Researchers measured CeAg2Ge2 (I4/mmm) and found that its unit cell is a = 4.3 Å, c = 10.98 Å, 20.30 Å³ per atom. When LaCoO3 (R-3c, rhombohedral perovskite) is measured, the unit cell is a = 5.379 Å.